Some typical values of the band gap are 0 eV for LiPd₂Ge, 0 eV for FeGe, 2.62 eV for Nd₄(GeS₄)₃, 0 eV for UGe₃, 1.49 eV for GeS0.79Se0.21, 0 eV for Ge₂Ir₂La, 1.94 eV for Cu2ZnSn0.5Ge0.5S4, 2.7 eV for K₂Hg₃Ge₂S₈, 2.3 eV for Cu0.68Ga0.64Ge0.35S2 and 2.02 eV for Mg₂GeSe₄.